SrAl12O19
Band-gap energy: 7.6 eV

Ca3Al2Ge3O12
Band-gap energy: 6.0 eV

BaAlBO3F2
Band-gap energy: 7.52 eV

BeAl2O4
Band-gap energy: 9.0 eV

CuAlSe2
Band-gap energy: 2.67 eV

CuAl0.5Ga0.5Se2
Band-gap energy: 2.21 eV

NiAl3
Band-gap energy: 0 eV

AlH3
Band-gap energy: 3.72 eV

Al2La
Band-gap energy: 0 eV

Al2O3 (sapphire)
Band-gap energy: 9.0 eV